Table 8. Band gap of some solids
Material	$E_g$ (eV)
Hg3AsS4Br	2.43
CaNi2As2	0
SiAs	1.45
MnAs	0
LiEuAsS3	2.0
In0.93Ga0.07As	0.48